Forbidden gap
- Ba2CdTeO6: 3.3 eV
- BaTa2O6: 4.1 eV